Table 9. Energy gap of some solids
Material	E_g (eV)
Ga0.90In0.10Se	1.92
InTe	0.22
In2Se3 (R3m)	1.35
LiInO2	4.0
TlInS2	2.2
V3In	0
Cd3In2Te6	1.16
In2Mo6Te6	0
Ga0.2In0.8P	1.54
SnIn4S8	2.0